Values from experiment

| formula | magnetic order, measured |
|---|---|
| ErPdSn (Pnma, in a square-modulated structure, at low temperature) | antiferromagnetic |
| UFe4P12 (Im-3, of the U moments, at 2.8 K, by neutron diffraction, on a single crystal, for U) | ferromagnetic |
| Zn2VO(PO4)2 (I4cm, powder, tetragonal) | antiferromagnetic |
| LuVO3 (Pnma, orthorhombic perovskite Pbnm (low-temperature phase III)) | antiferromagnetic |
| Ba3CeRu2O9 (P63/mmc, with the Ru dimers in a nonmagnetic singlet state, at a low temperature, by magnetic susceptibility and neutron diffraction, on a polycrystal) | none |
| TbCuAs2 (P4/nmm, of the Tb moments, in an incommensurate pattern with two propagation vectors, at 2.5 K, by neutron diffraction, on a polycrystal, for Tb) | antiferromagnetic |
| PrMnO3 (Pnma, of the Mn moments, in an A-type pattern, at low temperature, for Mn) | antiferromagnetic |
| CeRuPO (P4/nmm, tetragonal ZrCuSiAs type, 2 K) | ferromagnetic |
| TbCuSb2 (P4/nmm, collinear, with k = (1/2, 0, 0), at 1.4 K, by neutron diffraction, on a powder) | antiferromagnetic |
| Dy5Pd2In4 (Pbam, at 1.5 K, by neutron diffraction, on a powder) | ferrimagnetic |
| LiFePO4 (Pnma, orthorhombic olivine) | antiferromagnetic |
| MgV2O4 (I-4m2, tetragonal distorted spinel) | antiferromagnetic |
| Mn5Si3 (P63/mcm, non-collinear, on a bulk sample, at low temperature) | antiferromagnetic |
| Mn3N2 (I4/mmm) | antiferromagnetic |
| Ge2Mn2Tb (I4/mmm, collinear, with the Tb moments opposite to the Mn moments, by neutron diffraction) | ferrimagnetic |
| HoPt2Al3 (Cmmm, orthorhombic YPt2Al3-type) | antiferromagnetic |
| CuDySn (P63mc, collinear, at 1.5 K, by neutron diffraction, on a polycrystal) | antiferromagnetic |
| NdPtSi (I41md, at low temperature) | antiferromagnetic |
| Ni4P2Y (P42/mnm, a weak Pauli paramagnet) | none |
| C2OsU2 (I4/mmm, down to 2 K, by magnetic susceptibility) | none |
| CeRhSb (Pnma) | none |
| NdNi2B2C (I4/mmm, of the Nd moments, in a commensurate pattern, for Nd) | antiferromagnetic |
| GaGdMg (P-62m, at low temperature) | antiferromagnetic |
| Sr2MnClO3 (P4/nmm, by magnetic susceptibility) | antiferromagnetic |